## Bi1.9Te0.1LuO4.05Cl (P4/mmm, doped, tetragonal Sillen phase, UV-vis diffuse reflectance)
Experimental results
band gap: 2.62 eV